Experimental results

formula, source, electron mobility [cm²/(V s)]
"AlSb (F-43m, Hall, 295 K)", experimental, 300
"Pb0.995Cr0.005Se (Fm-3m, 8.8e+18 carriers per cm³, Hall, 295 K)", experimental, 1006
"In2.085S3 (Fd-3m, Hall, 295 K)", experimental, 20
"Ga4SeS3 (P63/mmc, 1e+09 carriers per cm³, 295 K)", experimental, 48
"DyP (Fm-3m, film, Hall, 295 K)", experimental, 300
"ScN (Fm-3m, film, 9.2e+20 carriers per cm³, Hall, 295 K)", experimental, 22